The band gap of Cs2SnI5.28Br0.72 (1.29 eV) is narrower than that of AsI₃ (2.08 eV). For Cs₃Bi₂I₆Cl₃, $E_g$ = 2.07 eV. With a band gap of about 4.52 eV, Sc(IO₃)₃ is a wide-gap material. Take the band gap of BaBrI to be 5.58 eV. It takes 2.7 eV to lift an electron across the band gap of HgIBr.